K2Fe4O7 possesses a bandgap of about 1.44 eV.

MgBi2O6 is a semiconductor with a bandgap of 1.8 eV.

The bandgap of La5Cu6O4S7 is about 2.0 eV.

BeO is an insulator with a bandgap of about 10.6 eV.

The conduction band of BiOBr0.625I0.375 lies approximately 1.84 eV above its valence band.

It takes 4.5 eV to lift an electron across the bandgap of NaYbO2.